Laboratory data

Q: What electron mass has been measured for Mg2Si (Fm-3m)?
A: 0.45 m_e.